For Ag0.5Ga0.5Ge0.5Se2, $E_g$ = 1.86 eV. The bandgap of V3Ge2 is 0 eV, as it is metallic. Ge(BiTe2)2 exhibits a bandgap of around 0.2 eV. SrAlGe is a metal ($E_g$ = 0 eV). Another example is Ge30P16Te8, with a bandgap of 0.62 eV. SrIr4In2Ge4 exhibits a bandgap of 0.25 eV.